KHgSbSe3
Gap: 1.85 eV

dicopper antimonide
Gap: 0 eV

TlSbP2Se6
Gap: 1.68 eV

Ba2As1.25Sb0.75S5
Gap: 1.82 eV

RuSbTe
Gap: 0.5 eV

Ga0.75In0.25Sb
Gap: 0.5 eV

Ba4In8Sb16
Gap: 0.1 eV

CsHgSbSe3
Gap: 1.65 eV

IrSb2
Gap: 0.98 eV

Bi(SbTe2)3
Gap: 0.17 eV